compound & method & formation enthalpy [kJ/mol] \\
\hline
BaZrO3 (Pm-3m, 298 K) & experiment & -1780 \\
CaMg(CO3)2 (R-3, 298.15 K) & experiment & -2330 \\
KHF2 (I4/mcm, 298.15 K) & experiment & -928 \\
Cs2NpCl6 (P-3m1, 298.15 K) & experiment & -1980 \\
MnAl4 (P63/mmc) & experiment & -108 \\
CoSb (P63/mmc, at 298 K, by direct synthesis calorimetry) & experiment & -39 \\
CsMoF6 (R-3, 298 K) & experiment & -2120 \\
ZrTiO4 (Pbcn, 298 K) & experiment & -2020 \\